Mo6S6Br2
Gap: 0 eV

BiBr0.5I0.5
Gap: 0.1 eV

Cs2TeBr4I2
Gap: 1.73 eV

CsBr
Gap: 7.3 eV

CdSnSBr2
Gap: 2.72 eV

HgIBr
Gap: 2.7 eV